Reported measurements

In the laboratory, LiCrS2 (P-3m1) shows a Néel temperature of 55 K.